Ir₆In₃₂S₂₁ is a semiconductor with a gap of about 1.48 eV.

For Re₆S₈Br₂, Eg = 1.7 eV.